Experimental results

Task: give the experimental result for InNi3 (P63/mmc, film, 20 nm, in the basal plane, 300 K).
Answer: resistivity 142 μΩ cm

Task: give the experimental result for Ni3N (P6322, film, 295 K).
Answer: resistivity 37 μΩ cm

Q: What resistivity has been measured for Ta (Im-3m, 273 K)?
A: 12.6 μΩ cm.

Q: What resistivity has been measured for Rh1.08Ge (P213, 300 K)?
A: 150 μΩ cm.